Measured properties

composition	bulk modulus (lab-measured) [GPa]
FeAsS (P21/c, powder)	123
Fe3O4 (Fd-3m, inverse spinel)	180
CaSnO3 (Pnma, powder)	167.2
Ce (Fm-3m)	19.8
Fe0.18Pt0.82 (Fm-3m, fcc disordered solid solution, 300 K)	266
Fe7C3 (P63mc, powder, hexagonal, ferromagnetic, 300 K)	201
C0.9975B0.0025 (Fd-3m, doped, diamond)	431.2
Tb2Ti2O7 (Fd-3m, 300 K)	206.3